Band gap
- Sr1.31Pb0.69GeSe4: 1.65 eV
- Pb3Zr5: 0 eV